The band gap is 0.92 eV for FeTe2, 0 eV for EuFe2As2, 0 eV for Er(FeGe)2 and 0.13 eV for CeFe4P12.